Rb2TiCu2S4
Band-gap energy: 2.19 eV

TiO2 (rutile)
Band-gap energy: 3.0 eV

CaTl3
Band-gap energy: 0 eV

Tl2SiS3
Band-gap energy: 2.6 eV

AgTlTe2
Band-gap energy: 0.6 eV

TlSbP2S6
Band-gap energy: 2.34 eV